Values from experiment

composition	unit cell (lab-measured)
PbO (Pbcm)	a = 5.88 Å
CuHg2S2I (Cmc21)	a = 12.62 Å, b = 7.22 Å, c = 6.94 Å
NdHSO5 (P21/c, 90 K)	11.4 Å³ per atom
C17H22 (P-1, 223 K)	8.6 Å³ per atom
Mg0.964Fe0.036B2 (P6/mmm, 295 K)	a = 3.08 Å, c = 3.51 Å
Zr2Ni (I4/mcm, powder, 303 K)	a = 6.51 Å, c = 5.26 Å
CeMgSnH (Pnma, powder, TiNiSi-type hydride, Pnma setting, 298 K)	a = 8.07 Å, b = 4.47 Å, c = 9.17 Å
Th3Ga2 (P4/mbm)	a = 8 Å, c = 4.22 Å, 27.0 Å³ per atom